Experimental results

compound & method & unit cell \\
\hline
Sb3Cl3F16 (C2/c, 130 K) & experiment & 17.14 Å³ per atom \\
MnC6O4N8H12 (P-1, 293 K) & experiment & 10.08 Å³ per atom \\
SrFe2O4 (P21/c) & experiment & 14.32 Å³ per atom \\
Cs2PbCl6 (Fm-3m) & experiment & a = 10.415 Å, 31.38 Å³ per atom \\
Ni1.5Mn1.5Sn (Fm-3m, 295 K) & experiment & a = 6.062 Å \\
YMgAg (P-62m) & experiment & a = 7.661 Å, c = 4.138 Å \\
NH4RuC5O5Cl (P21/c, 150 K) & experiment & 12.80 Å³ per atom \\
C6H7ON3S (P-1, 123 K) & experiment & 9.78 Å³ per atom \\
La4Sb2Sn (I-43d) & experiment & a = 9.686 Å \\
SrTaO2N (I4/mcm, 298 K) & experiment & a = 5.706 Å, c = 8.082 Å \\
Na3ErCl6 (P21/c) & experiment & 25.21 Å³ per atom \\
SiAg2O3 (P212121) & experiment & a = 4.527 Å, b = 7.108 Å, c = 9.959 Å, 13.35 Å³ per atom \\
ZnH4C4O4 (C2, 293 K) & experiment & 10.35 Å³ per atom \\
Ho2Si3Rh (P-62c) & experiment & a = 8.086 Å, c = 7.804 Å, 18.41 Å³ per atom \\
BaYFe2O5 (Pmma) & experiment & a = 8.014 Å, b = 3.855 Å, c = 7.558 Å, 12.97 Å³ per atom \\
Cs2PdCl4 (P4/mmm) & experiment & a = 7.416 Å, c = 4.679 Å, 36.76 Å³ per atom \\
LaB4Ir4 (P42/n) & experiment & a = 7.672 Å, c = 3.974 Å, 12.99 Å³ per atom \\
In0.692Pd0.848Au0.46 (Pm-3m) & experiment & a = 3.23 Å \\
ZrCo2Sn (Fm-3m) & experiment & a = 6.233 Å, 15.13 Å³ per atom \\
CuIC8H5NS2 (Cc, monoclinic Cc, layered coordination polymer, 100 K) & experiment & a = 15.174 Å, b = 4.119 Å, c = 15.785 Å \\
NpAl3 (Pm-3m) & experiment & a = 4.262 Å \\
Na2LiFeSi6O15 (Cmce) & experiment & a = 14.004 Å, b = 17.337 Å, c = 10.072 Å, 12.23 Å³ per atom \\
SrLa2Fe2O7 (I4/mmm) & experiment & a = 3.916 Å, c = 20.43 Å \\
MoH10C2S2N2O10 (C2/c, 293 K) & experiment & 9.45 Å³ per atom \\
Be12V (I4/mmm) & experiment & a = 7.266 Å \\
LaSi2Ag2 (I4/mmm) & experiment & a = 4.295 Å, c = 10.64 Å, 19.63 Å³ per atom \\
ZnS (P63mc) & experiment & a = 3.824 Å, c = 31.2 Å, 19.76 Å³ per atom \\
BiOBr0.625I0.375 (P4/nmm) & experiment & a = 3.953 Å, c = 8.69 Å \\
Co0.6Ni0.4Zr2 (I4/mcm, 303 K) & experiment & a = 6.415 Å, c = 5.384 Å \\
BiRh (P63/mmc, powder, 295 K) & experiment & a = 4.092 Å, c = 5.667 Å \\
NaMgAs (P4/nmm) & experiment & c = 7.138 Å \\
ErCuAs2 (P4/nmm, powder) & experiment & c = 9.802 Å \\